Ba₅Ta₄O₁₅ has a 3.9 eV band gap.

Tantalum tetratelluride has no band gap: it is a metal.

RbTaGeS₅ has a band gap of 1.92 eV.

Nb0.78Ta0.22CuO3 is characterized by a band gap of 1.97 eV.

Zn₃Ta₂O₈ is a wide-gap material. Its band gap is about 4.5 eV.

The band gap of TaFe₂ is 0 eV, as it is metallic.